{"formula": "Ca(FeAs)2 (I4/mmm, 10 K): Lattice constant a at 10 K in the collapsed tetragonal phase that CaFe2As2 enters on cooling when about 5.5% of its As is replaced by P (about 2% longer than in the same crystal at room temperature)", "source": "measured", "value [A]": 3.981}
{"formula": "Fe (Im-3m, film, (110) face): Thickness of an uncovered Fe(110) film on W(110) at which the in-plane magnetisation begins to turn from [1-10] (thinner films) to the bulk easy axis [001] (thicker films)", "source": "measured", "value [A]": 51.6}
{"formula": "CaMoO4 (I41/a): Site-averaged tetrahedral (Mo,W)-O bond length with 21% of the Mo replaced by W (longer than the 1.7732 A of pure CaMoO4 in the same study)", "source": "measured", "value [A]": 1.7758}
{"formula": "Na2S (Fm-3m, powder): Lattice constant a of the high-pressure anticotunnite phase of Na2S (Pnma, Z = 4), measured at 8.2 GPa and room temperature", "source": "measured", "value [A]": 6.707}
{"formula": "P3N5 (Imm2, powder): Lattice constant b of gamma-P3N5 (Imm2; the stiff axis, along the edge-sharing PN5 chains) compressed by 9.1 GPa of quasi-hydrostatic pressure (not biaxial strain) at room temperature, down from 2.61745 A at ambient pressure", "source": "measured", "value [A]": 2.601}
{"formula": "Si (Fd-3m, film, 4.2 K): Wavelength of the no-phonon band-edge exciton emission (excitonic gap) of relaxed Si1-xGex at nominal Ge fraction x = 0.15, at 4.2 K; a longer wavelength means a narrower gap", "source": "measured", "value [A]": 11286}
{"formula": "AsI3 (R-3, powder): Lattice constant c (hexagonal axes) of rhombohedral AsI3 compressed by a nominally hydrostatic pressure of 101.6 kbar, down from 21.415 A at ambient pressure", "source": "measured", "value [A]": 18.121}
{"formula": "MnHO2 (P21/c, (Pnma setting): Lattice constant c (Pnma setting, the middle-length axis) of MnOOH in the Pnma groutite structure instead of P21/c manganite; absolute value, not a change", "source": "measured", "value [A]": 4.554}
{"formula": "Sr2CrReO6 (Fm-3m, film): Average out-of-plane lattice constant c (double-perovskite cell) once tensile (001) biaxial strain has relaxed to about zero, in-plane a = 7.812 A, c/a = 1.002; the strained part of the same film has a = 7.872 A and c = 7.810 A", "source": "measured", "value [A]": 7.83}
{"formula": "YB6 (Pm-3m): Cubic lattice constant of YB6 with native vacancies, the same within 0.0005 A for three crystals having 4 to 5.5% yttrium vacancies and 2.6 to 3.2% boron vacancies", "source": "measured", "value [A]": 4.1001}
{"formula": "ZrO2 (Fm-3m): Lattice constant c of ZrO2 in the monoclinic P21/c structure at room temperature (the length itself, not a difference). The matching four-formula-unit fluorite cell has an edge of 5.09 A when high-temperature data are extrapolated to 0 K", "source": "measured", "value [A]": 5.31}
{"formula": "RuO2 (P42/mnm, powder): Mean Ru-O bond length (six neighbours) in rutile RuO2 with 53% of the Ru replaced by Mn; it is 1.971 A in undoped hydrothermal RuO2 in the same work", "source": "measured", "value [A]": 1.979}
{"formula": "ZnNi (Pm-3m): Lattice constant c of the tetragonal P4/mmm (AuCu-type) form of NiZn, along the axis on which Ni and Zn layers alternate (one Ni and one Zn layer per repeat; the stretched edge of the CsCl-type cube)", "source": "measured", "value [A]": 3.214}
{"formula": "MnCuAs (P4/nmm, film): Out-of-plane lattice constant c of tetragonal CuMnAs under tensile biaxial (001) strain: fully strained film on GaP with in-plane a = 3.853 A, about +0.8% (positive is tensile) relative to the relaxed film on GaAs (a = 3.822 A, c = 6.299 A); c shrinks under tension", "source": "measured", "value [A]": 6.278}
{"formula": "MnAl (P4/mmm, powder): Lattice constant a of the four-atom face-centred tetragonal cell (sqrt(2) times the primitive a) of carbon-stabilised tau-MnAl with a nominal 1 at.% Zr added in place of Mn (Mn53Al43C3Zr1), up from 3.901 A in Zr-free Mn54Al43C3; how much Zr entered the lattice was not measured", "source": "measured", "value [A]": 3.912}
{"formula": "C22H14 (P-1, powder): Lattice constant a (shortest axis) of pentacene at 9.07 GPa hydrostatic pressure, down from 6.256 A at ambient pressure", "source": "measured", "value [A]": 5.8}